Table 6. Energy gap of some solids
Material	$E_g$ (eV)
cadmium	0
Cd0.45Mg0.55Se	2.82
cadmium antimonide (CdSb)	0.45
Cd(LuS₂)₂	2.5
cerium orthovanadate (CeVO₄)	1.8
Ce₂Ni₃Si₅	0
CeIr₃B₂	0
CePdAl₃	0
CeCu₂Si₂	0
CeCoGe₂	0